| Compound | E_g (eV) |
|---|---|
| Cu2CeSe3 | 0.22 |
| cerium diantimonide | 0 |
| CeCoSi3 | 0 |
| CePt2Sn2 | 0 |
| tritellurium dichloride | 1.52 |
| caesium chloride | 8.3 |